MgO (Fm-3m, powder): Pressure derivative (dα/dP at constant T) of the volume thermal expansion coefficient of MgO, with α averaged over 300-1073 K, from a linear fit to isobars at 2.6, 5.4 and 8.2 GPa. Negative means that pressure lowers the expansion. The uncertainty is 0.08e-6 1/(K GPa), and the same fit gives 4.09e-5 1/K at zero pressure | experimental | value -1.04 1e-6 1/(K GPa)